| Crystal | $E_g$ (eV) |
|---|---|
| K0.3MoO3 | 0.15 |
| MoH₂Te₂O₈ | 3.39 |
| rubidium molybdenyl iodate | 3.1 |
| ErMo₆Se₈ | 0 |